The band gap in BaGa2SiSe6 amounts to about 2.88 eV. UGa3 is a metallic conductor, and has no band gap.